Table 1. Forbidden gap of some solids
Material	E_g (eV)
aluminium hydride	3.72
YAB (YAl3(BO3)4)	7.5
Al0.28In1.72Se3	2.0
dialuminum trisulfide (Al2S3)	4.1